Measured properties

Q: What Young's modulus has been measured for FeRh (Pm-3m)?
A: 170 GPa.

Task: give the experimental result for SnAu5 (R32).
Answer: Young's modulus 62 GPa